Table 7. Forbidden gap of some solids
Material	Eg (eV)
CeInCu₂	0
KCu₄S₂Te	0
copper cobaltite	1.38
YbPdCu₄	0
Cu₂PbO₂	1.7
copper selenite	3.9
Cu₂CeSe₃	0.22
copper nitride (Cu₃N)	1.75
Cu1.93Zn0.98Si1.03Se4	2.22
TlDyP₂Se₆	2.03